Some typical values of the energy gap are 0 eV for PdMn and 0 eV for La3Pd4Si4.